Forbidden gap
- titanium oxybromide: 1.65 eV
- IrTi: 0 eV
- Er2Ti2S2O5: 1.94 eV
- samarium dititanate: 3.5 eV
- Sr0.93La0.07TiO3: 3.15 eV
- TiO2 (rutile): 3.0 eV
- KTiAsO5: 3.29 eV
- Ti0.9532V0.0468O2: 3.12 eV
- Ti0.9375V0.0625O2: 2.91 eV
- cadmium titanate: 2.8 eV